Band gap
- In8S2.82Te12.18: 1.12 eV
- TlInTe2: 0.86 eV
- Cd0.2945Hg0.7055Te: 0.22 eV
- BeTe: 2.8 eV
- CuGaTe2: 1.23 eV
- Li2SnTeO6: 4.0 eV